Researchers measured GaAs (F-43m, for a triply negative vacancy, by the paper's assignment, for Ga) and found that its positron lifetime in a vacancy is 260 ps.
When ZnO (P63mc, by the paper's assignment, on an electron-irradiated single crystal, for Zn) is measured, the positron lifetime in a vacancy is 230 ps.
When InP (F-43m, for a phosphorus vacancy, by the paper's assignment, by positron annihilation, on an electron-irradiated n-type sample, for P) is measured, the positron lifetime in a vacancy is 263 ps.